For EuC4O4, Eg = 2.64 eV. Another example is Sr2Ni0.2Zn0.8TeO6, with a band gap of 4.05 eV.